Researchers measured CH4N2O (P-421m, at 589 nm, in the basal plane) and found that its refractive index is 1.484.
Researchers measured Mg0.16Zn0.84O (P63mc, in the basal plane) and found that its refractive index is 1.841.
Researchers measured RbCdCl3 (Pnma, powder, at 589 nm, middle principal value) and found that its refractive index is 1.696.
When Rb2CrO4 (Pnma, powder, at 589 nm, greatest principal value) is measured, the refractive index is 1.759.
Researchers measured Al2SiO5 (Pnma, at 589 nm, least principal value) and found that its refractive index is 1.659.
Researchers measured Na0.93Li0.07Al0.89Fe0.07Mn0.06As0.99O4.07H0.07F0.90 (C2/c, at 589 nm, least principal value) and found that its refractive index is 1.634.
When Pb2CO3Cl2 (P4/mbm, at 589 nm, in the basal plane) is measured, the refractive index is 2.116.
When Ca3Al2Si3O12 (Ia-3d, at 589 nm) is measured, the refractive index is 1.734.